| Crystal | Energy gap (eV) |
|---|---|
| NpN | 0 |
| Al2NpPd5 | 0 |